The band gap is 0 eV for AgBi2, 1.0 eV for LaOBiS2, 0.4 eV for LiMgBi and 0.6 eV for silver bismuth diselenide.